Going from MgSrSnSe4 to CsSn2Br5, the gap rises from 1.8 eV to 3.3 eV.

What is the gap of Ni3Sn4? It has none, as it is a metal.

Take the gap of PbSnS3 to be approximately 1.05 eV.

Sn2S3 is characterized by a gap of 1.1 eV.

ZrNi2Sn is a metallic conductor, and has no gap.